DyV2BiO8
Band gap: 2.66 eV

Lu0.5Dy0.5VO4
Band gap: 3.64 eV